formula, source, unit cell
"LaFe0.75Ni0.25O3 (Pnma, orthorhombic perovskite, Pbnm setting, 300 K)", lab-measured, "a = 5.533 Å, b = 5.513 Å, c = 7.825 Å"
"Si2H2O3 (R-3, 100 K)", lab-measured, "a = 9.047 Å, c = 15.162 Å, 12.79 Å³ per atom"
"SnH10C6S2N4Cl6 (P21/c, 298 K)", lab-measured, 14.96 Å³ per atom
"C13H8I2O (Ccc2, 295 K)", lab-measured, "a = 7.438 Å, b = 28.138 Å, c = 6.055 Å, 13.20 Å³ per atom"
"C4H3Br2 (P-1, 100 K)", lab-measured, 14.70 Å³ per atom
BaPd2Bi2 (P21/m), lab-measured, c = 10.783 Å
OsB (P-6m2), lab-measured, "a = 2.876 Å, c = 2.871 Å"
YInPdAu (Fm-3m), lab-measured, a = 6.814 Å